Band gap
- Ca₃Ge₁₃Rh₄: 0 eV
- URhGe: 0 eV
- CeRhIn₅: 0 eV
- B₄Rh₄Th: 0 eV